What is the gap of RbH₃(SeO₃)₂? It is around 4.84 eV.

K₃GeS₃(OH)(H₂O) exhibits a gap of approximately 3.7 eV.

GdBrH₂ is characterized by a gap of about 2.66 eV.

Cysteine ($E_g$ = 4.68 eV) is a wide-gap material.

For europium dihydride, $E_g$ = 1.85 eV.

How wide is the gap in CuH₃C₄IN? It's around 2.28 eV.

Naphthalene is a wide-gap material with a gap of 5.0 eV.

The gap of Cs₂MgGe₃Se₈ is approximately 2.04 eV.

UCoGe is metallic, so its gap is 0 eV.

Zinc orthogermanate is characterized by a gap of 4.68 eV.